The band gap is 3.21 eV for Ag₂WO₄ and 2.0 eV for Te₂V₂O₉.